Laboratory data

composition & method & value [meV per % W] \\
\hline
MoSe2 (P63/mmc, 295 K): Rise of the indirect band gap of bulk 2H-Mo1-xWxSe2 per 1% of Mo replaced by W, from a linear fit over the alloy series at room temperature (positive means the gap widens with W; uncertainty 0.10) & experiment & 0.9 \\